Consider BaZr0.92Fe0.08O3, which has a band gap of 3.2 eV. The band gap in Ba₂SrSc₂Cu₂S₂O₅ amounts to approximately 3.12 eV. It takes about 5.1 eV to lift an electron across the band gap of CdSiO₃. The conduction band of Tm(IO₃)₃ lies approximately 4.1 eV above its valence band. For Co(IO₃)₂, the band gap is 3.7 eV. Consider Nb₂O₅, which has a band gap of approximately 3.4 eV. AgMnO₂ is a semiconductor whose band gap is 1.43 eV. LiNb0.11Ta0.89O3 is a wide-gap material whose band gap is about 4.01 eV. For H₄Pb₃C₄Br₄O₄, Eg = 3.71 eV. The band gap of MgTi₂O₅ is 3.6 eV.